Table 3. Band gap of some solids
Material	E_g (eV)
ScCuCa0.05O2	3.93
Cu2MgSn3S8	1.65
Cu1.97Zn0.98Ge0.09Si0.93Se4	2.04
CuAl0.5Ga0.5Se2	2.21
CuTaN2	1.5
Cu0.68Ag0.3InTe2	0.9